Measured properties

formula & method & value [at%] \\
\hline
AlPd2 (Pnma, polycrystal, 773 K): Solid solubility limit of Au in the AlPd2 phase at 500 °C, in atomic per cent of all atoms (from the Au-Al-Pd isothermal section) & experiment & 34 \\